ZnAs2 exhibits a band gap of about 0.92 eV. Eu(ZnAs)2 and CsZnErSe3 have band gaps of 1.12 and 2.63 eV, respectively. With a band gap of around 4.0 eV, Zn3WN4 is a wide-gap material.